Laboratory data

Experiment gives BeAl2O4 (Pnma) an elastic constant C23 of 111 GPa.

Experiment gives SnSe (Pnma) an elastic constant C23 of 26.8 GPa.

Experiment gives SiO2 (C2/c) an elastic constant C23 of 35.6 GPa.

Experiment gives SrSO4 (Pnma, 100 K) an elastic constant C23 of 40 GPa.

Experiments find that SrCO3 (Pnma) has an elastic constant C23 of 52 GPa.

Experiments find that Fe2SiO4 (Pnma) has an elastic constant C23 of 96.9 GPa.

Experiments find that Fe2SiO4 (Pnma) has an elastic constant C23 of 98.7 GPa.

Experiment gives Ba2YCu3O7 (Pmmm) an elastic constant C23 of 95 GPa.

Experiments find that In4Se3 (Pnnm) has an elastic constant C23 of 30.4 GPa.

Experiment gives CH4N2S (Pnma, 293 K) an elastic constant C23 of 5 GPa.